YbAlB4 has a band gap of 0 eV. It is a metal. What is the band gap of CaMg2AlN3? It is approximately 3.54 eV. For AlPtU, the band gap is zero. CuAlGaO4 has a 1.87 eV band gap.